The band gap of CrTe is 0 eV, as it is metallic.

It takes approximately 2.82 eV to lift an electron across the band gap of CrTaO4.

For Cr7C3, the band gap is zero.

Cr2S3 (E_g = 0.9 eV) is a semiconductor.